Rb4CuSb2Cl12's band gap is approximately 0.9 eV.

The valence and conduction bands of Rb3Sb2Br9 are separated by 2.48 eV.

Consider Ba2AsSbSe5, which has a band gap of 1.43 eV.

With a band gap of about 1.44 eV, CuPb13Sb7S24 is a semiconductor.

It takes 1.32 eV to lift an electron across the band gap of Pb5Sb4S11.

IrAsSb is characterized by a band gap of approximately 0.4 eV.